For AuGa₂, the band gap is zero.

What is the band gap of LaIn₄Au₂? It has none, as it is a metal.

What is the band gap of CsAu? It is approximately 2.5 eV.

AuSe is a semiconductor. Its band gap is 0.6 eV.